TaB is a metal (E_g = 0 eV).

CrB2 has no band gap: it is a metal.

UB4 is a metal (E_g = 0 eV).

YB2Ru3 is a metal, with no band gap.

It takes about 1.0 eV to lift an electron across the band gap of SrB6.

The band gap of MnB2 is 0 eV, as it is metallic.

ThB has no band gap: it is a metal.

B4Ir4Tm is a metal (E_g = 0 eV).

The band gap of Fe5SiB2 is 0 eV, as it is metallic.

Take the band gap of B12As2 to be 3.47 eV.